{"formula": "FeSe (P4/nmm, for the 3d5/2 line, counted from the Fermi level, by x-ray photoemission, on a cleaved single crystal, for Se)", "source": "lab-measured", "core-level binding energy [eV]": 54.15}